| Crystal | $E_g$ (eV) |
|---|---|
| Cu3ScS3 | 1.86 |
| CuGa0.3Al0.7O2 | 2.1 |
| CuGaSe0.75Te1.25 | 1.44 |
| CuSbS2 | 1.5 |
| Sr2GaO3CuSe | 1.86 |
| CuInS1.2Se0.8 | 1.16 |